Values from experiment

compound & method & highest zone-centre phonon [cm⁻¹] \\
\hline
ZnFe4CoO8 (Fd-3m) & experiment & 683 \\